Eg(Li2CdGeSe4) = 2.5 eV.

The valence and conduction bands of Ga4SnSe7 are separated by about 2.55 eV.

The conduction band of Cs2HgSe2(H2O)2 lies around 2.4 eV above its valence band.

K2FeGe3Se8 is a semiconductor. Its bandgap is 1.95 eV.

Ba2SnSe3F2 and RbSc(SeO3)2 have bandgaps of 2.49 and 4.9 eV, respectively.

Rb2MnP2Se6 is a semiconductor whose bandgap is approximately 2.41 eV.

Sr2SnSe3F2 is a semiconductor. Its bandgap is 2.24 eV.

The bandgap of Ga0.2In1.8Se3 is 1.98 eV.

EuErCuSe3 is a semiconductor with a bandgap of 1.79 eV.